Table 2. Band gap of some solids
Material	$E_g$ (eV)
EuGePt	0
LiGe2N3	4.16
La5Ge3	0
BeGeN2	4.9
Tl2Ge2S5	2.6
CuLa3GeS7	2.57